Experimental results

composition & method & unit cell \\
\hline
Cu2H4C4SI2N2 (P-1, 100 K) & experiment & 14.97 Å³ per atom \\
Rb2UF6 (Cmcm) & experiment & a = 6.958 Å, b = 12.042 Å, c = 7.605 Å, 17.70 Å³ per atom \\
C10H23NOZn (P-1, 100 K) & experiment & 8.55 Å³ per atom \\
Sb5PO10 (P212121) & experiment & a = 6.837 Å, b = 7.093 Å, c = 19.873 Å, 15.06 Å³ per atom \\
AsI3F6 (P-1) & experiment & 24.08 Å³ per atom \\
BiIrS (P213) & experiment & a = 6.14 Å \\
Pr2Al19Co6 (C2/m) & experiment & 15.78 Å³ per atom \\
Fe4As10PbO22 (P-1) & experiment & a = 10.41 Å, b = 11.95 Å, c = 9.86 Å \\
Ti4(NbAl3)3 (P4/mmm) & experiment & a = 5.607 Å, c = 8.27 Å \\
CaN2 (I4/mmm, powder, 298 K) & experiment & a = 3.575 Å, c = 5.984 Å \\
CsPbBr0.3Cl2.7 (Pnma) & experiment & a = 7.946 Å, b = 11.305 Å, c = 7.946 Å \\
Na2C2O4 (P21/c) & experiment & b = 5.255 Å \\
AgH4C6NO2 (P21/c, 298 K) & experiment & 10.83 Å³ per atom \\
LiMnHSO5 (P21/c) & experiment & 10.56 Å³ per atom \\
Fe0.56Pd0.44 (Fm-3m, 80 nm) & experiment & a = 3.814 Å \\
MgPd3 (I4/mmm, powder) & experiment & a = 3.923 Å, c = 15.653 Å \\